The forbidden gap is 1.5 eV for Sr2CuO3 and 3.36 eV for Sr2TiO3F2.